Another example is BiI3, with a gap of 1.7 eV. InI3 (P21/c) is a semiconductor. Its gap is 2.71 eV. What is the gap of CdI2? It is 3.5 eV. CsMoO3(IO3)'s gap is 3.1 eV. What is the gap of BaPd(IO3)4? It is around 1.97 eV. Consider Cs2TiI6, which has a gap of approximately 1.02 eV. SbSeI is a semiconductor with a gap of 1.7 eV. For AgH3C4IN, Eg = 2.92 eV. Bi4Br3IO4 (Eg = 2.02 eV) is a semiconductor. CuH3C4IN exhibits a gap of 2.28 eV.